Eg(KBiS2 (alloy)) = 1.23 eV. CdMo6S8 is metallic, so its energy gap is 0 eV.